Tl4PbSe3 is a narrow-gap material whose band gap is 0.34 eV.

E_g(Tl3Bi3(PS4)4) = 1.88 eV.

Tl has a band gap of 0 eV. It is a metal.

The accepted value for the band gap of Tl2Sn(AsS3)2 is 1.68 eV.

Hg5Tl7 is a metallic conductor, and has no band gap.

AuTl2 is a metallic conductor, and has no band gap.

Take the band gap of Tl2GeS3 to be about 2.3 eV.

Take the band gap of Tl2Mn2O7 to be about 1.6 eV.

TlMo6Se8 is metallic, so its band gap is 0 eV.

Take the band gap of TlBr to be 2.68 eV.